Cesium antimony chloride (Cs₃Sb₂Cl₉) is a semiconductor whose band gap is about 3.0 eV.

For chromic chloride, $E_g$ = 3.0 eV.

The band gap in Sr₂Cu(ClO)₂ amounts to approximately 2.0 eV.

Take the band gap of rubidium hexachlorotellurate(IV) to be 2.38 eV.

CeRuSiH is metallic, so its band gap is 0 eV.

Ceria (CeO₂) ($E_g$ = 3.2 eV) is a wide-gap material.